The band gap is 3.3 eV for zinc germanium dinitride (ZnGeN₂), 3.35 eV for lanthanum hafnium oxynitride (LaHfO₂N), 4.43 eV for Ba₂Si₅N₈, 3.4 eV for manganese carbodiimide, 2.85 eV for SmHfO₂N and 5.25 eV for Ba₃Si₆O₁₂N₂.